| Crystal | $E_g$ (eV) |
|---|---|
| TiCo | 0 |
| La₄Ti₃O₁₂ | 3.9 |